$E_g$(lutetium orthovanadate) = 3.8 eV.

Lutetia (Lu2O3) is an insulator. Its band gap is 5.5 eV.

The conduction band of Lu2NiMnO6 lies about 1.56 eV above its valence band.

The conduction band of Cu0.11Li0.89GaO2 lies about 3.0 eV above its valence band.

Lithium tungsten oxide (Li2WO4) and lithium phosphate have band gaps of 4.1 and 8.0 eV, respectively.

Consider lithium indium oxide (LiInO2), which has a band gap of around 4.0 eV.

The valence and conduction bands of lithium bromide (LiBr) are separated by around 7.6 eV.

The conduction band of Li2ZnGeSe4 lies approximately 2.5 eV above its valence band.

It takes about 1.0 eV to lift an electron across the band gap of Li3Sb (hexagonal).